Another example is LaOBiS2, with a gap of approximately 1.0 eV.

The conduction band of LaTa3O9 lies approximately 3.87 eV above its valence band.

For lanthanum cobalt oxyphosphide, the gap is zero.

Sr0.95La0.05TiO3 possesses a gap of 3.02 eV.